Table 2. Band gap of some solids
Material	$E_g$ (eV)
cadmium titanate (CdTiO₃)	2.8
Lu0.5Pr0.5VO4	3.21
LaZrO₂N	2.8
tellurium(VI) oxide	3.25